Consider NaScTe₂, which has a gap of 1.2 eV.

The conduction band of ditellurium bromide lies 0.6 eV above its valence band.

HfGeTe₄ is known to have a gap of 0.6 eV.

SiBiTe₃ is a narrow-gap material whose gap is 0.25 eV.

Rh₃Te₄ is a metal ($E_g$ = 0 eV).

It takes approximately 1.36 eV to lift an electron across the gap of CsTe₂O₆.